For Al0.9In1.1Se3, E_g = 2.3 eV.

What is the band gap of YCuOSe? It is around 2.58 eV.

The band gap in Sr₂GeSe₄ amounts to 2.0 eV.

What is the band gap of CeSbSe₂O? It is approximately 0.6 eV.

E_g(Ba₂As₂Se₅) = 1.45 eV.

Another example is ZnSe, with a band gap of 2.7 eV.